Values from experiment

| formula | unit cell, lab-measured |
|---|---|
| As9Pb7S20 (P21) | 23.9 Å³ per atom |
| ZnSe2O5 (Pbcn) | a = 6.8 Å, b = 10.41 Å, c = 6.07 Å |
| MnAlFe2 (Fm-3m) | a = 5.82 Å |
| Sr5B3O9F (Pnma) | a = 7.22 Å, b = 14.09 Å, c = 9.81 Å, 13.9 Å³ per atom |
| MoPO5 (Cc, 300 K) | 12.2 Å³ per atom |
| Sr2CdP2 (Cmc21, 200 K) | b = 16.51 Å |
| Ca0.8Sr0.2TiO3 (Pnma, 295 K) | c = 5.43 Å |
| RbNbO3 (Amm2, 300 K) | a = 3.99 Å, b = 5.82 Å, c = 5.86 Å, 13.6 Å³ per atom |
| Co1.7Fe1.3O4 (Fd-3m) | a = 8.29 Å |
| Rb2LaNb2ClO7 (P4/mmm, powder) | a = 3.89 Å, c = 14.91 Å |
| NaEuS2 (R-3m, powder) | a = 4.04 Å, c = 19.92 Å |
| RhSn4 (P3121) | a = 6.77 Å, c = 8.61 Å |
| LaMn2Si2 (I4/mmm) | a = 4.11 Å, c = 10.69 Å, 18.0 Å³ per atom |
| H8C6NClO2 (P-1, 200 K) | 9.7 Å³ per atom |
| TiPbO3 (I4/m, 293 K) | a = 12.39 Å, c = 3.82 Å, 14.6 Å³ per atom |
| BaSnF6 (R-3) | a = 7.43 Å, c = 7.42 Å |
| Li2CdSnSe4 (Pna21, 293 K) | a = 14.45 Å, b = 8.4 Å, c = 6.8 Å, 25.8 Å³ per atom |
| RbGd2CuSe4 (Cmcm) | a = 4.16 Å, b = 14.23 Å, c = 14.41 Å, 26.6 Å³ per atom |
| InRh (Pm-3m) | a = 3.2 Å, 16.3 Å³ per atom |
| SmTiClO3 (C2/m) | 15.4 Å³ per atom |
| Ag2H8C5N4O4 (C2/c, 190 K) | 10.5 Å³ per atom |
| P (Cmce, powder, orthorhombic black phosphorus (A17)) | a = 3.31 Å, b = 10.47 Å, c = 4.37 Å |
| Er7C2I12N (P-1) | 33.6 Å³ per atom |
| Te2Os (Pa-3) | a = 6.36 Å, 21.4 Å³ per atom |